formula & method & unit cell \\
\hline
C16H14N4NiO6S4 (P-1, 100 K) & experiment & 10.98 Å³ per atom \\
LaRu2As2 (I4/mmm, powder, 295 K) & experiment & a = 4.182 Å, c = 10.59 Å \\
InP (F-43m) & experiment & a = 5.88 Å, 25.41 Å³ per atom \\
Sr2Fe0.8Mo1.2O6 (I4/mcm, tetragonal perovskite, disordered B site, 300 K) & experiment & a = 5.585 Å, c = 7.906 Å \\